Mercurous iodide (HgI) possesses a band gap of approximately 2.37 eV.

It takes 1.73 eV to lift an electron across the band gap of Cs₂TeBr₄I₂.